Values from experiment

ThO2 (Fm-3m, powder): Relative cell volume V/V0 of the fluorite phase under 1.05 GPa at room temperature (below 1: smaller than at ambient pressure) | measured | value 0.995 ratio to ambient volume